The conduction band of Y4GaSbS9 lies about 2.06 eV above its valence band.

The band gap of Y5Ge3 is 0 eV, as it is metallic.

YC2 is metallic, so its band gap is 0 eV.

The band gap of Bi0.5Y0.5VO4 is 2.7 eV.

YBa2Cu3O6 has a 1.7 eV band gap.

Y2NiMnO6 exhibits a band gap of 1.68 eV.

Pt2Y3 is a metal, with no band gap.

For Ge5Ir3Y2, the band gap is zero.

The band gap in YCuTe2 amounts to 0.6 eV.

Y2O2Bi is a metal ($E_g$ = 0 eV).